Europium(II) sulfide (EuS) is characterized by a band gap of 1.65 eV. TlBiP₂S₆ is known to have a band gap of approximately 1.81 eV. AgMo₆S₈ has a band gap of 0 eV. It is a metal. It takes around 5.5 eV to lift an electron across the band gap of beryllium sulfide. Gd₂Ti₂S₂O₅ is a semiconductor. Its band gap is 1.88 eV. The band gap of antimony sulfide iodide (SbSI) (1.84 eV) is narrower than that of ZnGa₆Pb₅S₁₅ (2.32 eV). The band gap in Pb0.8Sn0.2S amounts to 1.22 eV. The valence and conduction bands of CdS (wurtzite) are separated by around 2.42 eV. Iron thiosilicate (Eg = 1.54 eV) is a semiconductor.